{"formula": "AlPd (Pm-3m, polycrystal, 1133 K): Solubility of Mo in CsCl-type PdAl at 860 °C: Mo content of the PdAl phase (54.0 at.% Pd, 46.0 at.% Al) in equilibrium with the Mo-rich ternary phase Mo19.0Pd18.8Al62.2; no dissolved Mo was found, with the value reported to 0.1 at.%", "source": "lab-measured", "value [at.% Mo]": 0}